UMn₂Ge₂
Bandgap: 0 eV

Mn₃SnC
Bandgap: 0 eV

Mg0.375Mn0.625GeN2
Bandgap: 2.7 eV

ErMn₆Sn₆
Bandgap: 0 eV